{"formula": "Lu2Mn2O7 (Fd-3m)", "source": "measured", "unit cell": "a = 9.83 Å"}
{"formula": "TaFe2 (P63/mmc, polycrystal)", "source": "measured", "unit cell": "a = 4.82 Å, c = 7.88 Å"}
{"formula": "KCeS2 (R-3m)", "source": "measured", "unit cell": "a = 4.23 Å, c = 21.8 Å"}
{"formula": "Na5Y(WO4)4 (I41/a, powder, 300 K)", "source": "measured", "unit cell": "a = 11.44 Å, c = 11.34 Å"}
{"formula": "TmPt2 (Fd-3m)", "source": "measured", "unit cell": "a = 7.56 Å, 18.0 Å³ per atom"}
{"formula": "BaPCO4 (P21/c, 298 K)", "source": "measured", "unit cell": "19.7 Å³ per atom"}
{"formula": "CaFeClO2 (C2/m)", "source": "measured", "unit cell": "16.2 Å³ per atom"}
{"formula": "CuBiPtS3 (P212121)", "source": "measured", "unit cell": "a = 4.92 Å, b = 7.72 Å, c = 12.84 Å, 20.3 Å³ per atom"}
{"formula": "C7H4O (P21/c, 296 K)", "source": "measured", "unit cell": "10.0 Å³ per atom"}
{"formula": "Cu3As2O8 (P21/c)", "source": "measured", "unit cell": "11.8 Å³ per atom"}
{"formula": "Eu (Im-3m)", "source": "measured", "unit cell": "a = 4.58 Å"}
{"formula": "PrAl7Au3 (R-3c)", "source": "measured", "unit cell": "a = 8.09 Å, c = 21.07 Å, 18.1 Å³ per atom"}
{"formula": "C6H8O2N2S (P-1, 293 K)", "source": "measured", "unit cell": "10.0 Å³ per atom"}
{"formula": "C24H18NPS (P-1, 293 K)", "source": "measured", "unit cell": "10.7 Å³ per atom"}
{"formula": "La11Ni4In9 (Cmmm, polycrystal)", "source": "measured", "unit cell": "b = 22.52 Å"}
{"formula": "AgAsS2 (C2/c)", "source": "measured", "unit cell": "20.8 Å³ per atom"}